{"formula": "InSb (F-43m, film, 295 K): Reduction of the room-temperature band gap of InSb per 1% of Sb atoms replaced by N (positive = gap narrows), for N contents up to 1.13%", "source": "measured", "value [meV per % N]": 79}